Band gap
- AgLaSiS4 (P21/c): 3.33 eV
- ZnAl2S4: 3.42 eV
- Sc2S3: 2.8 eV
- La5As2S9Cl3: 2.87 eV